KPbBiSe₃
Bandgap: 0.58 eV

SrSe
Bandgap: 3.81 eV